Laboratory data

V (Im-3m) was studied experimentally, and its transverse speed of sound equals 2.8 km/s. As measured, CrAgSe2 (R3m, 295 K) is found to have a transverse speed of sound of 1.783 km/s. As measured, Ti2AlC (P63/mmc, polycrystal) is found to have a transverse speed of sound of 5.298 km/s. As measured, Cu (Fm-3m, polycrystal, 295 K) is found to have a transverse speed of sound of 2.325 km/s. As measured, Ti2AlN (P63/mmc, polycrystal) is found to have a transverse speed of sound of 5.1 km/s. FeS2 (Pa-3, from the shear modulus and density) was studied experimentally, and its transverse speed of sound equals 5.01 km/s. As measured, CaMg(SiO3)2 (C2/c) is found to have a transverse speed of sound of 4.71 km/s. As measured, BeAl2O4 (Pnma) is found to have a transverse speed of sound of 6.56 km/s.